Laboratory data

composition & method & unit cell \\
\hline
Ba3AlAs3 (Cmce, 200 K) & experiment & c = 13.285 Å \\
NaSr2CrF8 (P21/c) & experiment & 13.91 Å³ per atom \\